How wide is the band gap in RbSb? It's 0.88 eV. BiSnSbO6 has a band gap of 2.83 eV. Take the band gap of Mg3Sb1.4Bi0.6 to be around 0.27 eV. Take the band gap of KSbS2 to be approximately 1.67 eV.